Ti₇₀Nb₃₀
Bandgap: 0 eV

Nb₅GaSn₂
Bandgap: 0 eV

Nb₃Tl
Bandgap: 0 eV

Tl₃NbS₄
Bandgap: 2.58 eV